How wide is the bandgap in Cu2ZnSnS1.84Se2.16? It's approximately 1.27 eV.

The bandgap in ZrSe2 amounts to 1.2 eV.

With a bandgap of about 1.66 eV, HfS1.2Se0.8 is a semiconductor.

With a bandgap of about 3.06 eV, K2Mg0.5Zn2.5Se4 is a wide-gap material.

For ZnSe, the bandgap is about 2.7 eV.

Sm4Se3O4 (E_g = 1.9 eV) is a semiconductor.